Bandgap
- La₂Ti₂O₇: 3.8 eV
- Ti0.95Sb0.05O2: 3.1 eV
- SrTi(PO₄)₂: 3.6 eV
- Ti₂Nb: 0 eV
- K0.8Ti1.73Li0.27O4: 3.79 eV
- Re₂₄Ti₅: 0 eV